What is the bandgap of PbGa2GeS6? It is 2.37 eV. The bandgap of CsPbBr0.6Cl2.4 is about 2.79 eV. What is the bandgap of Ca3PbN? It has none, as it is a metal. What is the bandgap of PbTe? It is 0.31 eV. Pb0.67La0.22TiO3 is characterized by a bandgap of 3.26 eV. Another example is AgPbBiSe3, with a bandgap of 0.48 eV.